| Material | Band gap (eV) |
|---|---|
| V | 0 |
| Lu0.5Er0.5VO4 | 3.68 |
| OsV3 | 0 |
| RbV3Sb5 | 0 |
| PbVO2(SeO3)F | 2.69 |
| Ti0.993V0.007O2 | 3.18 |
| VN0.80 | 0 |
| Na2CaV4O12 | 2.92 |
| IrV2 | 0 |
| YVO4 | 3.7 |